Values from experiment

compound	unit cell (experimental)
NiP3 (Im-3)	a = 7.816 Å, 14.92 Å³ per atom
C20H16N8O6Zn (C2/c, 293 K)	9.82 Å³ per atom
Al1.994Fe0.006SiO5 (Pnma)	a = 7.672 Å
PH10C6NO5 (P-1, 293 K)	9.30 Å³ per atom
CaWO4 (I41/a)	a = 5.243 Å
SrGe3 (I4/mmm)	a = 7.78 Å, c = 12.056 Å
H3CN2O (C2/c, 295 K)	8.69 Å³ per atom
SnTe3O8 (Ia-3)	a = 11.144 Å, 14.42 Å³ per atom
YAlO3 (Pnma, nanostructure)	a = 5.327 Å, b = 7.369 Å, c = 5.175 Å
AlSCl3O2 (P-1, 168 K)	22.58 Å³ per atom
C4H10O (P1, powder, 110 K)	a = 5.101 Å, b = 5.531 Å, c = 9.032 Å
C9H10ClFO2S (P-1, 298 K)	10.88 Å³ per atom
MnPd2.4Pt2.6P (P4/mmm, 300 K)	a = 3.888 Å, c = 6.861 Å
SmNi2Ge2 (I4/mmm, 295 K)	a = 4.098 Å, c = 9.84 Å
Ni4Mo (I4/m)	a = 5.72 Å, c = 3.564 Å, 11.66 Å³ per atom
Bi0.909Er0.091VO4 (I41/amd)	a = 7.288 Å, c = 6.447 Å
CaV2H4O8 (P-1, triclinic metarossite, 293 K)	a = 6.206 Å, b = 7.064 Å, c = 7.752 Å
RbSbF6 (R-3)	c = 7.861 Å
C5H3AgO3S (P-1, 293 K)	10.92 Å³ per atom
Eu2SiS4 (P21/m)	23.94 Å³ per atom
USi2Rh2 (I4/mmm)	a = 4.008 Å, c = 10.022 Å, 16.10 Å³ per atom
Mg2.862Na0.198Al1.79Si3.15O12 (Ia-3d, cubic garnet)	a = 11.456 Å
Sr2ZnWO6 (P21/c, powder)	b = 5.609 Å
KMnP (P4/nmm)	a = 4.275 Å, c = 7.668 Å, 23.36 Å³ per atom
Sr(FeP)2 (I4/mmm)	a = 3.825 Å, c = 11.612 Å
La2MgCu2 (P4/mbm)	a = 7.921 Å, c = 3.963 Å, 24.86 Å³ per atom
CaV4Pd3O12 (Im-3, 300 K)	a = 7.403 Å, 10.14 Å³ per atom
Fe3H24C6Se4N6 (P-1, 293 K)	10.56 Å³ per atom
MnGa2O4 (Fd-3m, powder)	a = 8.451 Å
Cu4CoGe2S7 (C2, 296 K)	c = 8.331 Å
Li0.08Ni0.92O (Fm-3m)	a = 4.166 Å
FeH12C4NCl4 (Pbcm, 220 K)	a = 6.427 Å, b = 13.144 Å, c = 13.995 Å, 13.43 Å³ per atom